Consider Pb0.91Ge0.09Se, which has a forbidden gap of 0.28 eV.

InSe possesses a forbidden gap of about 1.25 eV.